Experimental results

| composition | unit cell, lab-measured |
|---|---|
| C28H12F4N4O2S2 (P-1, 298 K) | a = 7.97 Å, b = 11.72 Å, c = 7.07 Å |
| TbCuMo2O8 (Pbca) | a = 9.74 Å, b = 14.6 Å, c = 10.22 Å, 15.1 Å³ per atom |
| CsAg7S4 (P4/n, 296 K) | a = 11.1 Å, c = 8.53 Å, 21.9 Å³ per atom |
| Mg1.02Cr1.98O4 (Fd-3m, 295 K) | a = 8.33 Å |
| C4H2O7N10 (Pc, 173 K) | 10.8 Å³ per atom |
| CdC5N10H4 (P-1, 298 K) | 11.8 Å³ per atom |
| Ti (P63/mmc, polycrystal, 300 K) | a = 2.95 Å, c = 4.68 Å |
| VH13C2S2N2O10 (P21/c, 293 K) | 9.0 Å³ per atom |
| C8H5NO6 (P-1, 293 K) | 10.7 Å³ per atom |
| C2O3F6 (P-1) | 12.7 Å³ per atom |
| CaO2N6H4 (P21/c) | 10.3 Å³ per atom |
| CaAl4O7 (C2/c) | 12.4 Å³ per atom |
| Ti5Te4 (I4/m) | a = 10.16 Å, c = 3.77 Å, 21.6 Å³ per atom |
| Na2MnFeC6N6O2 (P21/c, 298 K) | 16.2 Å³ per atom |
| LaSF (P4/nmm) | a = 4.04 Å, c = 6.97 Å, 19.0 Å³ per atom |
| Bi17P5Pb5O43 (Cm) | 15.4 Å³ per atom |
| C7H3Cl2NO4 (P-1, 295 K) | 13.2 Å³ per atom |
| Tl2CdSnTe4 (I-42m) | a = 8.43 Å |
| Sr6Sb6S17 (P212121) | a = 8.29 Å, b = 15.35 Å, c = 22.87 Å, 25.1 Å³ per atom |
| PrCd2 (P6/mmm, powder) | a = 5.05 Å, c = 3.45 Å |
| Co2NiO4 (Fd-3m, nanostructure) | a = 8.1 Å |
| Nb0.1Ta0.9Se2 (P63/mmc) | a = 3.43 Å |
| V4Cu3AgO12 (Im-3, 300 K) | a = 7.28 Å, 9.6 Å³ per atom |
| Ca3B2O6 (R-3c) | a = 8.64 Å, c = 11.85 Å, 11.6 Å³ per atom |